Experimental results

[lab-measured] ZnIn2Se4 (I-42m): smallest direct gap = 1.82 eV
[lab-measured] SnS0.9Se0.1 (Pnma, orthorhombic, UV-Vis transmission): smallest direct gap = 1.26 eV
[lab-measured] Al0.5In0.5P (F-43m, 5 K): smallest direct gap = 2.69 eV
[lab-measured] Al0.75Cr0.25N (Fm-3m, film, optical transmission and reflection): smallest direct gap = 2.85 eV
[lab-measured] V2O5 (Pmmn, powder, diffuse reflectance): smallest direct gap = 2.3 eV
[lab-measured] CaS (Fm-3m): smallest direct gap = 5.34 eV
[lab-measured] CrAgO2 (R-3m, powder, diffuse reflectance): smallest direct gap = 2.9 eV
[lab-measured] TiFe2O5 (Cmcm, diffuse reflectance): smallest direct gap = 2.16 eV